[measured] Nb0.8Ta0.2S2 (R3m, 3-layer polytype): unit cell = a = 3.33 Å, c = 17.89 Å
[measured] Tl2Au4S3 (Pmmn): unit cell = a = 7.51 Å, b = 11.92 Å, c = 4.69 Å, 23.3 Å³ per atom
[measured] LiMgPdGe (F-43m): unit cell = a = 6.17 Å
[measured] Si (Fd-3m, 300 K): unit cell = a = 5.43 Å, 20.0 Å³ per atom
[measured] BaB2O4 (R3c, 293 K): unit cell = a = 12.53 Å, c = 12.72 Å, 13.7 Å³ per atom
[measured] FePt (Fm-3m): unit cell = a = 3.82 Å
[measured] Co0.2Zn0.8Fe2O4 (Fd-3m, 295 K): unit cell = a = 8.43 Å
[measured] Sn0.988Sb0.012S (Pnma, film): unit cell = a = 11.17 Å, b = 3.99 Å, c = 4.27 Å
[measured] Nb0.279Mo0.732Co1.989 (Fd-3m): unit cell = a = 6.67 Å
[measured] TiVGeC (P63/mmc, film): unit cell = c = 12.59 Å
[measured] KMnF3 (Pnma, powder, 10 K): unit cell = b = 8.35 Å
[measured] GaRu (Pm-3m): unit cell = a = 3.01 Å, 13.6 Å³ per atom
[measured] YbCl3 (C2/m, monoclinic layered honeycomb, 300 K): unit cell = a = 6.72 Å, b = 11.59 Å, c = 6.36 Å
[measured] UCoC12O20 (P-1, 293 K): unit cell = 13.6 Å³ per atom
[measured] FeAsS (P-1): unit cell = 14.5 Å³ per atom
[measured] Co0.76Pt0.24 (Fm-3m): unit cell = a = 3.67 Å
[measured] MgMn3(SiO4)2 (Pnma): unit cell = c = 4.86 Å
[measured] CH4O2N5 (P21/c, 173 K): unit cell = 8.5 Å³ per atom
[measured] K2Ga3 (I4/mmm): unit cell = a = 6.14 Å, c = 14.81 Å
[measured] NiP2H2O7 (P21/c, 290 K): unit cell = 11.0 Å³ per atom
[measured] C16H17 (P-1, 293 K): unit cell = 8.9 Å³ per atom
[measured] NdRhIn5 (P4/mmm): unit cell = a = 4.63 Å, c = 7.5 Å
[measured] Mn2SiH4O6 (Pca21): unit cell = a = 12.67 Å, b = 7.22 Å, c = 5.34 Å, 9.4 Å³ per atom
[measured] VGaFeCo (F-43m, polycrystal, 295 K): unit cell = a = 5.81 Å